With an energy gap of around 3.4 eV, diniobium pentoxide is a wide-gap material.

For HoFe0.5Cr0.5O3, the energy gap is approximately 1.94 eV.

The conduction band of erbium chromite lies about 3.28 eV above its valence band.

The energy gap of FeAgO₂ is 1.82 eV.